The band gap is 2.84 eV for Zn5In2S8, 0 eV for NpIr2, 0 eV for CeIr5 and 0 eV for ZrIr2.